PbSnS3 is a semiconductor whose band gap is 1.05 eV. Sn2P2Se6 is a semiconductor whose band gap is about 1.73 eV. Sn3Se5S exhibits a band gap of 1.41 eV. The conduction band of Li2SrSnS4 lies 3.1 eV above its valence band. SnS1.4Se0.6 has a wider band gap (1.65 eV) than SnZrSe3 (1.07 eV). What is the band gap of Sm2Ti2S2O5? It is 2.0 eV. Another example is Sm2Mn3Sb4S12, with a band gap of 1.5 eV. Sm2CuO4 possesses a band gap of 1.2 eV. Sm2O3 exhibits a band gap of 5.0 eV.